How wide is the forbidden gap in Cu0.88Ga0.815Ge0.17S2? It's 2.15 eV.

Consider CuFeO₂, which has a forbidden gap of 1.5 eV.

Another example is CsSnBrCl₂, with a forbidden gap of approximately 2.42 eV.

Cs₂BiAgBr₆ is a semiconductor whose forbidden gap is around 2.19 eV.